Ir₄Si₁₀Y₅ is a metal ($E_g$ = 0 eV). YGeAu is a metallic conductor, and has no band gap. For xenon, the band gap is 9.3 eV. CsHf0.5W1.5O6 is characterized by a band gap of about 3.5 eV. Wolfram (W) has a band gap of 0 eV. It is a metal. The band gap of CsMg0.25W1.75O6 is 3.5 eV.